Nd4Se3O4 is known to have a forbidden gap of 1.87 eV.

NdAl4Ge2Au has a forbidden gap of 0 eV. It is a metal.

What is the forbidden gap of NdPt3Si? It has none, as it is a metal.

NdMo6Se8 has no forbidden gap: it is a metal.